Some typical values of the forbidden gap are 0.53 eV for TaFeSb, 2.2 eV for Sr3Fe2Cl2O5, 0.37 eV for FeP2, 0 eV for Ho(FeGe)2, 1.2 eV for Ca2FeOsO6 and 0 eV for CaFe4Sb12.